The band gap of Gd4Sb3 is 0 eV, as it is metallic. The conduction band of Ba2AsSbSe5 lies about 1.43 eV above its valence band. For Ge38Sb8I8, E_g = 1.16 eV. What is the band gap of U3Sb4Rh3? It has none, as it is a metal. The band gap of Ga0.917In0.083As0.079Sb0.921 is 0.62 eV. What is the band gap of Sm2Mn3Sb4S12? It is 1.5 eV. Ga0.2In0.8Sb is characterized by a band gap of about 0.23 eV. Sb4Br2O5 is a wide-gap material. Its band gap is 3.4 eV. SbTa3 is a metal, with no band gap. E_g(Y4GaSbS9) = 2.06 eV.